Reported measurements

Task: give the experimental result for MgSiO3 (Pbca).
Answer: elastic constant C23 73 GPa

Task: give the experimental result for MgSiO3 (Pnma, orthorhombic perovskite (Pbnm), (Pbnm setting, 300 K).
Answer: elastic constant C23 125 GPa